Cs2MgSn3Se8
Forbidden gap: 1.92 eV

Pb0.88Ge0.12Se
Forbidden gap: 0.28 eV